The bandgap of AlPtU is 0 eV, as it is metallic.

Nb₅OPt₃ is a metallic conductor, and has no bandgap.

LaPt is a metal, with no bandgap.

CePt₂Sn₂ has no bandgap: it is a metal.

PtS₂ is a semiconductor. Its bandgap is 0.95 eV.

Pr₂TeO₂ possesses a bandgap of 2.6 eV.